The band-gap energy is 2.66 eV for Zn0.97Cd0.03Se, 1.13 eV for CuGa0.25In0.75Se2, 2.47 eV for Li2BaSiSe4, 1.66 eV for Tl0.9In0.9Sn0.1Se2, 1.2 eV for Sb2Se3 and 2.53 eV for LaFS0.81Se0.19.